Band-gap energy
- Ru2UZn20: 0 eV
- elemental ruthenium (Ru): 0 eV